With an energy gap of 3.0 eV, BaCuSeF is a semiconductor. GePb4Se5 has a 0.35 eV energy gap. Going from Pb0.975Na0.025Se0.5S0.25Te0.25 to Cu7GeSe5I, the energy gap rises from 0.28 eV to 1.37 eV.